| Material | Gap (eV) |
|---|---|
| Cs₂SnAs₂Se₉ | 1.45 |
| caesium fluoride | 9.9 |
| CsCdGdSe₃ | 2.6 |
| Cs2SnCl5.77Br0.23 | 4.63 |
| Cs3Bi0.96Sb1.04Br9 | 2.47 |
| CsCdYSe₃ | 2.54 |
| CsSbS₆ | 2.25 |
| Cs3Bi1.2Sb0.8Br9 | 2.47 |
| CsHgBr₃ | 3.0 |
| cesium bismuth telluride | 0.1 |